Band gap
- Ga4Fe3: 0 eV
- CuGa0.25In0.75Se2: 1.13 eV
- Ga2.5As1.5Se1.5: 1.6 eV
- CaGaSi: 0 eV
- UPd2Ga: 0 eV
- gallium arsenide (GaAs): 1.42 eV
- AgGaSiSe4: 2.63 eV
- Gd3Sc2Ga3O12: 6.4 eV
- Li0.8Zn0.2Ge1.8Ga0.2N3: 3.54 eV
- AGGS (AgGaGeS4): 2.8 eV